Table 5. Bandgap of some solids
Material	$E_g$ (eV)
NdAl4Ge2Au	0
Ta2Al	0
CuAl0.75Ga0.25O2	3.17
AgAlTe2	2.27